## Cd(InTe2)2 (I-4, optical absorption)
Measured results
band gap: 1.27 eV

## GaNb4S8 (F-43m, cubic lacunar spinel, infrared reflectivity, 300 K)
Measured results
band gap: 0.13 eV

## SnBr2 (Pnma, optical absorption, 300 K)
Measured results
band gap: 3.5 eV

## HfTe5 (Cmcm, ARPES, 15 K)
Measured results
band gap: 0.01 eV